Some typical values of the bandgap are 3.84 eV for Sr2TaInO6, 5.8 eV for SrO, 1.42 eV for SrCuO2, 1.3 eV for SrP2, 4.2 eV for Sr2InSbO6 and 0 eV for Bi3Sr.